Table 2. Forbidden gap of some solids
Material	Eg (eV)
Cu3HoS3	1.65
holmium ferrite	2.07
HoNiSb	0.15
holmium manganite (HoMnO3)	1.35